ruthenium tetraphosphide (RuP4)
Band gap: 0.38 eV

Mo4Ru2Se8
Band gap: 1.3 eV

Nb2Ru3
Band gap: 0 eV

BiRu
Band gap: 0 eV

Al2Ru
Band gap: 0.3 eV

RuS1.92
Band gap: 1.29 eV